Measured properties

Task: give the experimental result for P (Cmce, orthorhombic black phosphorus, along c, 5 K).
Answer: hole mass -0.05 m_e

Task: give the experimental result for GaAs (F-43m, light holes).
Answer: hole mass 0.09 m_e